| Material | E_g (eV) |
|---|---|
| Al2S3 | 4.1 |
| Mg3Al2Si3O12 | 8.7 |
| AgAlTe2 | 2.27 |
| UAl3 | 0 |
| AgAlGeSe4 | 2.02 |
| LaAl3Pd2 | 0 |
| CeAlPd | 0 |
| TaAl3 | 0 |
| Pd2HfAl | 0 |
| ZnAl2S4 | 3.42 |